| Material | E_g (eV) |
|---|---|
| Sr3Sc2Ag2Se2O5 | 2.4 |
| SrGeO3 (Pm-3m) | 2.7 |
| SrO | 5.8 |
| Sr2SiS4 | 4.35 |
| SrTiO3 | 3.2 |
| SrSi2O2N2 | 5.88 |
| Sr3Sc2Cu2Se2O5 | 2.9 |
| SrPt3P | 0 |
| Sr2GaO3CuS | 2.43 |
| Sr18Ge9O5S31 | 3.61 |